Experimental results

[measured] PbI2 (P63mc, 4-layer polytype): unit cell = c = 13.958 Å
[measured] CeAuSb2 (P4/nmm, powder, tetragonal, high-temperature parent phase, 7 K): unit cell = a = 4.395 Å, c = 10.318 Å
[measured] U3Si (Pm-3m): unit cell = a = 4.346 Å, 20.52 Å³ per atom
[measured] Th2Fe7 (P63/mmc): unit cell = a = 5.193 Å, c = 24.785 Å, 16.08 Å³ per atom
[measured] Mn0.4Fe0.6B (Pnma): unit cell = a = 5.54 Å, b = 2.97 Å, c = 4.1 Å
[measured] Ba2YMoO6 (Fm-3m, powder, 297.8 K): unit cell = a = 8.392 Å
[measured] HfCr2 (Fd-3m): unit cell = a = 7.14 Å
[measured] RbNa5Be8O11 (P-1): unit cell = 10.89 Å³ per atom
[measured] Gd2Co3Al9 (Cmcm, powder): unit cell = c = 9.371 Å
[measured] InAsF6 (R-3, 200 K): unit cell = a = 7.503 Å, c = 7.746 Å
[measured] LaAl20V2 (Fd-3m): unit cell = a = 14.622 Å, 16.99 Å³ per atom
[measured] GdB2Ir2 (Fddd): unit cell = a = 5.83 Å, b = 9.275 Å, c = 10.772 Å, 14.56 Å³ per atom
[measured] CoH8C4O8 (C2/c, 298 K): unit cell = 9.44 Å³ per atom
[measured] Be2SiO4 (R-3): unit cell = a = 12.47 Å, c = 8.25 Å, 8.82 Å³ per atom
[measured] CoIr (Fm-3m): unit cell = a = 3.69 Å
[measured] ZrAg (P4/nmm): unit cell = a = 3.468 Å, c = 6.603 Å, 19.85 Å³ per atom
[measured] NdAgSb2 (P4/nmm, polycrystal): unit cell = a = 4.335 Å, c = 10.63 Å
[measured] As9Pb5S18 (P-1): unit cell = 23.23 Å³ per atom
[measured] LaCuS2 (P21/c): unit cell = 20.70 Å³ per atom
[measured] NdCoO3 (Pnma, powder, orthorhombic perovskite, Pnma setting, 300 K): unit cell = a = 5.337 Å, b = 7.553 Å, c = 5.348 Å
[measured] BaMn2Sb2 (I4/mmm, 6 K): unit cell = a = 4.39 Å, c = 14.28 Å
[measured] CaZnSn (P63mc): unit cell = a = 4.621 Å, c = 7.643 Å
[measured] La5Sn3Cl (P63/mcm): unit cell = a = 9.603 Å, c = 6.89 Å, 30.57 Å³ per atom
[measured] Li2MoO4 (Fd-3m): unit cell = a = 8.434 Å
[measured] Ca2FeOsO6 (P21/c): unit cell = a = 5.393 Å, b = 5.508 Å
[measured] ZnNi10P3 (P-3m1): unit cell = a = 7.665 Å, c = 9.36 Å, 11.34 Å³ per atom
[measured] HCCl2 (P21/c, 150 K): unit cell = 18.25 Å³ per atom
[measured] Nb2O2F3 (P-1, 83 K): unit cell = 12.84 Å³ per atom
[measured] H8C6NClO2 (P21/c, 291 K): unit cell = 10.25 Å³ per atom
[measured] Gd4RhIn (F-43m): unit cell = a = 13.707 Å
[measured] UCrC2 (Pnma): unit cell = a = 5.433 Å, b = 3.231 Å
[measured] InGaO3 (P63/mmc): unit cell = a = 3.31 Å, c = 12.039 Å, 11.42 Å³ per atom